Re₃B has no band gap: it is a metal.

The band gap of Li₂Pd₃B is 0 eV, as it is metallic.

BC₂N is a semiconductor with a band gap of about 2.0 eV.

YB₂ is a metal ($E_g$ = 0 eV).

$E_g$(NH₄Zn₂BO₃Cl₂) = 6.53 eV.

B₂Ru₃Th is a metal, with no band gap.

VB₂ is metallic, so its band gap is 0 eV.

BP is a semiconductor. Its band gap is 2.0 eV.

TbB₁₂ is metallic, so its band gap is 0 eV.

What is the band gap of B₂Ir₃La? It has none, as it is a metal.